Values from experiment

When V3Si (Pm-3n, film, A15, 295 to 1133 K) is measured, the linear thermal expansion coefficient is 9.2 10⁻⁶/K.